Forbidden gap
- Ba2LaBiO6: 1.6 eV
- LaPt3P: 0 eV
- LaNi3Cu2: 0 eV
- LaAl2Ge2: 0 eV
- LaNi2: 0 eV
- La2SnSe5: 1.65 eV
- LaMo6Se8: 0 eV
- LaFS0.11Se0.89: 2.23 eV
- LaI2: 0 eV
- La2Mo3O12: 3.6 eV